Table 9. Forbidden gap of some solids
Material	Eg (eV)
Hf3Ge2	0
germanium(II) sulfide	1.65
Pb0.94Ge0.06Se	0.28
Ge10Ir4Lu5	0